compound	zero-point shift of the gap (measured) [meV]
AlN (P63mc, from extrapolating the gap's dependence on temperature)	-483